Forbidden gap
- Bi4ClI3O4: 1.81 eV
- Ag6PS5Cl: 2.01 eV
- CsSnBr2.01Cl0.99: 2.1 eV
- Cs2WO1.3Cl4.7: 1.35 eV
- CsPbBr1.5Cl1.5: 2.72 eV
- Cs3Bi2Cl9: 3.28 eV